NaSn0.5Fe0.5S2 and LuFeO3 have gaps of 1.5 and 2.06 eV, respectively.